Reported measurements

compound	value (experimental) [cm-1/GPa]
Cd(GaS2)2 (I-4, 295 K): Zero-pressure slope with hydrostatic pressure of the E Raman mode at 85.5 cm-1, linear term of a quadratic fit; positive means stiffening on compression	0.4
C10H8 (P21/c, 295 K): Pressure coefficient dν/dP of the intramolecular Raman mode at 513.8 cm-1 (ambient); positive = stiffens under hydrostatic pressure	3.5
YVO4 (I41/amd): Pressure coefficient dω/dP of the Eg Raman mode at 163.2 cm-1 in zircon-type YVO4 under hydrostatic pressure (positive: stiffens on compression)	0.05
TbCrO3 (Pnma, powder, orthorhombic perovskite, 300 K): Ag(4) octahedral rotation mode	2.04
MgGeO3 (R-3, powder): Shift of the Eg Ge-O stretching Raman mode (615 cm-1 at ambient pressure) per GPa of quasi-hydrostatic pressure (not uniaxial stress) at room temperature; positive means the frequency rises on compression	3.37
Li0.9Mg0.05NbO3 (R3c, doped, ferroelectric): E(TO7), uniaxial compression along z, X(YY)X geometry; positive = hardening under compression	3.83
ZnGa2Se4 (I-4, defect chalcopyrite, 300 K): A1 (first A mode), linear coefficient at zero pressure	4.53
P (Cmce, few layer, 2 layers, black phosphorus structure, bilayer, 300 K): A2g (in-plane, armchair), initial linear slope up to 5 GPa	0.22
CsCuCl3 (P6522, powder, distorted hexagonal perovskite): 131 cm-1 mode, low-pressure phase	6.3
Al2CdS4 (I-4): Initial slope with hydrostatic pressure of the highest transverse optical mode of CdAl2S4 (B symmetry, 446.9 cm-1 at zero pressure); positive means the mode stiffens on compression	8.7
TiZnO3 (R3c, powder): pressure coefficient of the A1(2) ferroelectric soft-mode frequency	-0.1
YVO4 (I41/amd): Pressure coefficient dω/dP of the A1g Raman mode at 378.4 cm-1 in zircon-type YVO4 under hydrostatic pressure (positive: stiffens on compression)	2.34
GdCrO3 (Pnma, polycrystal): pressure coefficient of the Ag(1) Cr-O antistretching Raman mode	5.32
BaMoO4 (I41/a, powder): Pressure slope dω/dP of the unresolved Ag/Bg (ν2) MoO4 bending Raman modes at 322 cm-1 in scheelite BaMoO4, under hydrostatic pressure up to about 5.8 GPa (positive: stiffens on compression)	2.54
YVO4 (I41/amd): Pressure coefficient dω/dP of the B1g Raman mode at 156.8 cm-1 in zircon-type YVO4 under hydrostatic pressure (positive: stiffens on compression)	1.33
Zn(IO3)2 (P21, powder, monoclinic): A symmetric I-O stretch at 782 cm-1, zero-pressure slope	-1.29
Cd(GaS2)2 (I-4): Zero-pressure slope dω/dP of the E(TO) Raman mode at 322 cm-1 under hydrostatic pressure (positive: frequency rises on compression)	4.9
C10H8 (P21/c, 295 K): Pressure coefficient dν/dP of the intramolecular Raman mode at 510.2 cm-1 (ambient); positive = stiffens under hydrostatic pressure	1
Sb2S3 (Pnma, powder, orthorhombic Pnma, 300 K): B1g(1), linear coefficient at ambient pressure	2.2
Zn(GaSe2)2 (I-4, 295 K): Initial slope of the frequency of the lowest A-symmetry Raman mode (141.9 cm-1) with hydrostatic pressure (not shear), the linear term of a quadratic fit; positive means the mode stiffens on compression	4.53
Mg0.25Fe0.75CO3 (R-3c, rhombohedral calcite-type, 300 K): TO component of v2, under compression at room temperature	-0.29
Cd(GaS2)2 (I-4): Slope dω/dP of the B(TO) Raman mode at 324 cm-1 under hydrostatic pressure (positive: frequency rises on compression)	2.8
Zn(IO3)2 (P21, powder, monoclinic): A mode at 111 cm-1, zero-pressure slope	8.6
Cd(GaS2)2 (I-4): Zero-pressure slope dω/dP of the E(LO) Raman mode at 350 cm-1 under hydrostatic pressure (positive: frequency rises on compression)	4